Dirhodium phosphide (Rh₂P) is a metal (E_g = 0 eV).

What is the energy gap of TiOsP? It has none, as it is a metal.

Another example is InAs0.76P0.24, with an energy gap of about 0.61 eV.

With an energy gap of 0.7 eV, In3As1.989P1.011 is a semiconductor.

It takes approximately 2.0 eV to lift an electron across the energy gap of boron phosphide.

LaNiPO is metallic, so its energy gap is 0 eV.

Ge₃₀P₁₆Te₈ is characterized by an energy gap of 0.62 eV.

Another example is As0.7P0.3, with an energy gap of approximately 0.28 eV.

MnP₄ (C2/c) (E_g = 0.28 eV) is a narrow-gap material.

Trimagnesium diphosphide (Mg₃P₂) possesses an energy gap of 1.6 eV.